The band-gap energy is 0 eV for Y₂I₂C₂, 1.63 eV for BiSI, 1.6 eV for CsGeI₃, 1.3 eV for I, 1.47 eV for CsNiI₃, 2.07 eV for Cs₃Bi₂I₆Cl₃, 3.4 eV for AgIO₃, 3.3 eV for Sb₅O₇I, 2.92 eV for AgH₃C₄IN and 4.02 eV for KIO₃.